What is the band gap of Cs₂TiBr₂I₄? It is 1.04 eV.

(NH₄)₂PtI₆ and Sb₅O₇I have band gaps of 1.36 and 3.3 eV, respectively.

What is the band gap of calcium iodide? It is 6.0 eV.

CsAu(IO₃)₄ is known to have a band gap of 2.6 eV.

Li₆PS₅I (Eg = 3.91 eV) is a wide-gap material.